PbSnS3 has an energy gap of 1.05 eV. The energy gap of CoPS is approximately 0.4 eV. The valence and conduction bands of CsDyZnS3 are separated by around 3.84 eV. GaS0.37Se0.63 has an energy gap of 2.24 eV.